Table 8. Band-gap energy of some solids
Material	E_g (eV)
LaSO	2.56
Cu0.11Li0.89GaO2	3.0
(Al0.11Ga0.89)2O3	4.88
yttrium orthophosphate	8.1
bismuth iridate (Bi2Ir2O7)	0
barium oxide	4.0